[experimental] RuO2 (P42/mnm, film, 20 nm): Superconducting transition temperature (resistivity falls to half) of a 20 nm RuO2(110) film epitaxially compressed by a measured -3.1% along [001] and stretched by about +2.2% along [1-10] (positive is tensile; substrate clamping, not a pure uniaxial stress). Unstrained RuO2 does not superconduct down to 0.3 K: value = 1.97 K
[experimental] Mn3Ge (P63/mmc): Néel temperature (approximate), below which the paramagnet orders into the inverse triangular 120° antiferromagnetic state, with no further transition down to 0.3 K: value = 372 K
[experimental] CrO2 (P42/mnm, powder): Curie temperature of the apparently ferrimagnetic order with V replacing 20% of the Cr (undoped CrO2 is ferromagnetic below 396 K): value = 114 K
[experimental] CdTe (F-43m): Critical temperature of the solid CdTe-HgTe miscibility gap, reached with 45% of the Cd replaced by Hg; below it the zinc-blende alloy separates into Cd-rich and Hg-rich solid solutions: value = 455 K
[experimental] GeO2 (P42/mnm): Temperature at ambient pressure above which rutile-type GeO2 transforms to the α-quartz-type (P3121/P3221) structure: value = 1281 K
[experimental] Te2Mo (P21/m): Temperature of the first-order stacking transition from monoclinic 1T' (stable above) to orthorhombic Td (stable below) on cooling, in MoTe2 with 70% of the Mo replaced by W (249 K without W): value = 506 K
[experimental] Ni2GeO4 (Fd-3m): Lower Néel temperature TN2, below which the Ni spins of the triangular (111) planes join those of the kagome planes in the k = (1/2,1/2,1/2) antiferromagnetic order: value = 11.4 K
[experimental] MnCoGe (P63/mmc, powder): Temperature at which orthorhombic Pnma transforms to hexagonal P63/mmc on heating, with 55% of Co replaced by Ni; down from 370 K at 14% Ni, and near the minimum of the series: value = 291 K
[experimental] Cu3Au (Pm-3m): Spin-glass freezing temperature of atomically ordered Cu3Au with 1 at.% Mn, (Cu3Au)0.99Mn0.01, Mn site not determined (preliminary result): value = 6.2 K
[experimental] RbTaO3 (Amm2, powder): Temperature of the structural transition from tetragonal P4mm (above) to orthorhombic Amm2 (below), onset on cooling; no rhombohedral phase appears at lower temperature: value = 80 K
[experimental] CeTe2 (P4/nmm): Onset temperature of short-range ferromagnetic order within the CeTe layers, above the Néel point, in CeTe2 with 7.5% of its Te sites vacant (CeTe1.85); the temperature itself, not a shift: value = 6.1 K
[experimental] MnB (Pnma, polycrystal): Ferromagnetic Curie temperature with 40% of the Mn replaced by Fe (567 K in undoped MnB): value = 721 K
[experimental] Dy (P63/mmc, film, 40 nm): Ferromagnetic Curie temperature of a 40 nm Dy(0001) film under compressive (negative) biaxial basal-plane strain between Lu layers (less strained than the nominal -2.4% misfit; residual strain not stated); unstrained bulk Dy has 85 K: value = 100 K
[experimental] Zn(CrS2)2 (Fd-3m, powder): Néel temperature of helical antiferromagnetic order in undiluted ZnCr2S4 (no Cr replaced by Al), the reference point of the ZnCr2xAl2-2xS4 series: value = 15.5 K
[experimental] SrAl4 (I4/mmm): Incommensurate charge-density-wave ordering temperature of SrAl4 with 45% of Sr replaced by Ba, down from 236 K in undoped SrAl4: value = 105 K
[experimental] CuGeO3 (Pmma): Spin-Peierls (spin-singlet dimerisation) transition temperature of undoped CuGeO3, the reference for a Zn-doped series: value = 14.04 K
[experimental] Fe (Im-3m): Ferromagnetic Curie temperature of disordered bcc (A2) iron with 20 at.% Al; it falls as Al is added: value = 937 K
[experimental] Sn (I41/amd, powder): Temperature at which diamond-structure α-Sn begins to turn into β-Sn on heating at ambient pressure (the transition is placed between 303 and 307 K; it did not reverse on cooling to 293 K, so this is a heating onset and not the equilibrium point): value = 303 K
[experimental] Sm(MnSi)2 (I4/mmm): Neel temperature (antiferromagnetic order of the Mn moments) with 10% of Si replaced by Ge, down from 432 K for SmMn2Si2 in the same study: value = 420 K
[experimental] Mn3Ga (P63/mmc, polycrystal): Curie temperature (paramagnetic to ferromagnetic on cooling) of hexagonal Mn2.9Ga with Fe replacing 40% of the Mn (not Ga); the Fe-free crystal is antiferromagnetic: value = 230 K
[experimental] TePb (Fm-3m, film): Ferroelectric ordering temperature (cubic to rhombohedral on cooling) of PbTe with 3% of the Pb replaced by Ge; pure PbTe stays cubic: value = 100 K
[experimental] FeCuO2 (P63/mmc, powder): Temperature of the second (lower) magnetic transition of hexagonal 2H CuFeO2, below its antiferromagnetic-like ordering at 16 K, from magnetic susceptibility; the higher of two values that depend on the measurement protocol (the other is 10 K): value = 13.5 K
[experimental] YVO3 (Pnma): Approximate temperature of the structural transition between the Pnma ground state (G-type antiferromagnetic, stable below) and the monoclinic P21/c phase (C-type antiferromagnetic, stable above), with about 0.9 K of hysteresis: value = 75 K
[experimental] VPO4 (Cmcm, powder): Néel temperature (uncertainty 0.5 K): on cooling, the V spins pass from paramagnetic to incommensurate antiferromagnetic order, with propagation vector (kx 0 0) and kx between 0.5 and 0.561: value = 25.5 K
[experimental] TaSe2 (P63mc, film, 1 layer): Superconducting transition temperature (approximate) of a single trigonal-prismatic TaSe2 layer with 1.8% of its Ta replaced by W, the top of a dome spanning 0.3% to 3% W; the undoped monolayer does not superconduct down to 0.34 K: value = 0.9 K
[experimental] U(CoGe)2 (I4/mmm): Néel temperature of UCo2Ge2 with 50% of the Co replaced by Cu, down from 175 K without Cu; antiferromagnetic order of uranium moments along c, k = (0,0,1): value = 100 K
[experimental] LaNiO3 (R-3c, powder): Néel temperature (antiferromagnetic order of the Ni sublattice) of La0.8Eu0.2NiO3, with 20% of La replaced by Eu, taken from the maximum of the Ni susceptibility, uncertainty 5 K; undoped LaNiO3 is a metal with no magnetic order in the same study: value = 40 K
[experimental] MnInNi2 (Fm-3m, film, 100 nm, (110) face): Curie temperature (ferromagnetic order) of a nominally 100 nm (110)-oriented Ni2MnIn film on InAs(001); it falls in thinner films, which the author attributes to poorer L21 order: value = 315 K
[experimental] MnSi (P213): Helimagnetic ordering temperature of Mn-rich MnSi grown from a Mn(1+x)Si feed with nominal x = 0.02 (stoichiometry near x = 0.015), where Mn-on-Si antisites are inferred to dominate; lowered from 28.9 K in the near-stoichiometric x = 0.01 crystal: value = 27.4 K
[experimental] Na2Mn3Cl8 (R-3m, powder): Mn-Mn exchange Jc between adjacent kagome layers, fitted to measured data; H = -sum over pairs (each once) of J Si.Sj plus a fixed dipolar term, spin length sqrt(S(S+1)) with S = 5/2, negative is antiferromagnetic: value = -0.06 K
[experimental] YTiO3 (Pnma, powder): Spin-glass freezing temperature of YTi0.5Ni0.5O3 (half of the Ti replaced by Ni, disordered on the B site); spin glass with no long-range magnetic order: value = 9 K
[experimental] Co (Fm-3m): Curie temperature of fcc cobalt, where ferromagnetic (parallel) order gives way to paramagnetism: value = 1388 K